| Crystal | Bandgap (eV) |
|---|---|
| Al2CdSe4 | 2.95 |
| YbCuAl | 0 |
| CuAlBr2Cl2 | 4.39 |
| Au5Al2 | 0 |
| Ti3Al | 0 |
| UAlRh | 0 |